The band gap in CdEr2S4 amounts to about 1.8 eV. The accepted value for the band gap of CdTe is 1.48 eV. Ca3Ir4Ge13 is a metal, with no band gap. E_g(CaLa2Ti3O10) = 3.4 eV.